Some typical values of the bandgap are 2.83 eV for Cd0.5Ca0.5O and 0.84 eV for CdO.